Band gap
- Hg3Te2I2: 1.93 eV
- CsNiI3: 1.47 eV
- Fe(IO3)3: 2.1 eV
- BiBr0.5I0.5: 0.1 eV